Reported measurements

MgMnGe (P4/nmm) by measurement -> unit cell a = 3.963 Å, c = 6.55 Å, 17.14 Å³ per atom
Ti0.893Cr0.107C0.95 (Fm-3m) by measurement -> unit cell a = 4.304 Å
LiH3O2 (C2/m) by measurement -> unit cell a = 7.37 Å, b = 8.26 Å, c = 3.19 Å
MoCl3 (C2/m) by measurement -> unit cell 22.22 Å³ per atom
LiH2NO3 (P21/c, 295 K) by measurement -> unit cell a = 3.339 Å, b = 14.298 Å, c = 6.396 Å
RuPt3 (Fm-3m) by measurement -> unit cell a = 3.898 Å
LiAlO2 (I41/amd, powder) by measurement -> unit cell a = 3.887 Å, c = 8.3 Å
BN (P63/mmc, powder, hexagonal layered (h-BN), 300 K) by measurement -> unit cell a = 2.504 Å, c = 6.658 Å
GdSb2O4Cl (P4212) by measurement -> unit cell a = 7.811 Å
Ca0.13Sr0.87Co1.96As2 (I4/mmm) by measurement -> unit cell a = 3.944 Å, c = 11.672 Å
Cs3Cr2I9 (P63/mmc, 296 K) by measurement -> unit cell a = 8.041 Å, c = 20.201 Å
CeMnSbO (P4/nmm, powder, 300 K) by measurement -> unit cell a = 4.21 Å
YbSeO3F (P21/c) by measurement -> unit cell a = 6.515 Å, b = 6.848 Å, c = 7.092 Å
TaRh3 (Pm-3m) by measurement -> unit cell a = 3.86 Å, 14.38 Å³ per atom
ZnP3H12NO13 (P-1) by measurement -> unit cell 9.66 Å³ per atom
CaSi2O5 (C2/c) by measurement -> unit cell 10.00 Å³ per atom
TiH2 (I4/mmm) by measurement -> unit cell a = 3.193 Å, c = 4.267 Å, 7.25 Å³ per atom
Mn6Ni16Si7 (Fm-3m, powder, Mg6Cu16Si7-type cubic G-phase, 100 K) by measurement -> unit cell a = 11.124 Å
C36H22Br2IN10 (P-1, 100 K) by measurement -> unit cell c = 18.524 Å
Na4UCr3O14 (P-1) by measurement -> unit cell 14.53 Å³ per atom
MnAlFe2 (Fm-3m) by measurement -> unit cell a = 5.816 Å
TmClWO4 (P-1) by measurement -> unit cell a = 5.964 Å, c = 6.855 Å
BaPt4As6 (C2/c) by measurement -> unit cell a = 8.688 Å, b = 8.333 Å, c = 11.971 Å
GaAs (F-43m, zincblende) by measurement -> unit cell a = 5.654 Å
Co0.764Cu0.236 (Fm-3m) by measurement -> unit cell a = 3.568 Å
K3NaCr2O8 (C2/c) by measurement -> unit cell 15.88 Å³ per atom
Ca7B14Rh20 (Fmmm) by measurement -> unit cell a = 5.53 Å, b = 9.652 Å, c = 40.42 Å, 13.16 Å³ per atom
SrSeO3 (P21/m, powder, 295 K) by measurement -> unit cell a = 6.57 Å, b = 5.475 Å, c = 4.455 Å
Y3Ni13B2 (P6/mmm, powder, 233 K) by measurement -> unit cell a = 4.959 Å, c = 10.919 Å
Ce2RhIn8 (P4/mmm, powder) by measurement -> unit cell a = 4.664 Å, c = 12.25 Å
In0.916Pd1.932Cu1.152 (I4/mmm) by measurement -> unit cell a = 4.092 Å, c = 7.148 Å
Li2AlB5H38N6 (P-3c1, 298 K) by measurement -> unit cell a = 7.798 Å, c = 15.969 Å, 8.09 Å³ per atom